Measured properties

ZrS3 (P21/m): Wavelength of the excitonic absorption maximum at the Ti-rich end of the Zr1-xTixS3 series (x from 0 to 1); it lengthens monotonically with Ti content from 500.0 nm at the ZrS3 end | experimental | value 960 nm
MoSe2 (R3m, 3-layer polytype, film): In-plane lattice constant a of the MoSe2 layers (about 10% Nb by intermixing) in a (MoSe2)1/(NbSe2)1 superlattice, n = 1, whose non-epitaxial layers keep separate in-plane lattices | experimental | value 0.334 nm